The band gap of Cu0.7Zn0.3 is 0 eV, as it is metallic.

$E_g$(Ca(ZnSb)2) = 0.26 eV.

The valence and conduction bands of Na6ZnS4 are separated by around 3.47 eV.

For ZnSc2Se4, the band gap is 1.35 eV.

It takes approximately 2.5 eV to lift an electron across the band gap of ZnYb2S4.

What is the band gap of ZnGaTe2? It is approximately 1.2 eV.

The band gap is 3.64 eV in Zn0.59Be0.41Se, against 2.36 eV in ZnS0.5Te0.5.

How wide is the band gap in Zn3GaInS6? It's around 3.26 eV.

Another example is Zn3(PS4)2, with a band gap of about 3.3 eV.